E_g(ZnF₂) = 7.0 eV.

What is the forbidden gap of Zn₄B₆O₁₂Se? It is around 4.42 eV.

ZnSe0.5Te0.5 (E_g = 2.3 eV) is a semiconductor.

How wide is the forbidden gap in Yb(MnSb)₂? It's around 0.4 eV.

YbAgCu₄ is metallic, so its forbidden gap is 0 eV.

YbS possesses a forbidden gap of 1.0 eV.